NaYbSe2 (Eg = 1.9 eV) is a semiconductor.

The energy gap of YbCdSn is 0 eV, as it is metallic.

The energy gap of Lu0.5Yb0.5VO4 is around 3.66 eV.

Diytterbium trisulfide (Yb2S3) possesses an energy gap of approximately 2.38 eV.

What is the energy gap of YB2Ru3? It has none, as it is a metal.

The accepted value for the energy gap of Ba2YInTe5 is about 1.36 eV.

CuYO2 (Eg = 3.5 eV) is a wide-gap material.

For yttrium sulfide, Eg = 2.58 eV.

Ge2Y is metallic, so its energy gap is 0 eV.

What is the energy gap of strontium yttrium niobate (Sr2YNbO6)? It is 3.9 eV.